DyOBr is known to have a band gap of 5.41 eV. Take the band gap of CsPbBrCl₂ to be about 2.88 eV. The conduction band of CuTe₂Br lies 1.2 eV above its valence band. For GdBrH₂, the band gap is approximately 2.66 eV. For CsBr, the band gap is 7.3 eV. Cs2Sn0.25Ti0.75Br6 is a semiconductor with a band gap of 1.81 eV. The accepted value for the band gap of CsPb₂Br₅ is 3.4 eV. CuSe₃Br possesses a band gap of around 2.0 eV. How wide is the band gap in CsSnIBr₂? It's about 1.65 eV. CuTeBr's band gap is about 1.4 eV.